The valence and conduction bands of CsF are separated by 9.9 eV. The valence and conduction bands of SbF3 are separated by 4.3 eV. The band gap in SrCuSF amounts to about 3.1 eV. The conduction band of GdSF lies 2.53 eV above its valence band. The band gap of LaS0.513Se0.487F is 2.35 eV. Another example is NiF2, with a band gap of 9.0 eV. The valence and conduction bands of ZnF2 are separated by about 7.0 eV. AgF is characterized by a band gap of 2.8 eV. The conduction band of BaSrInO3F lies 4.08 eV above its valence band. What is the band gap of Nb3O7F? It is 3.39 eV.